Consider CuGa3Se5, which has a gap of 1.82 eV. What is the gap of Cu2OSeO3? It is 2.5 eV. For MnCu2GeSe4, the gap is around 1.48 eV. The accepted value for the gap of Al2CdSe4 is 2.95 eV.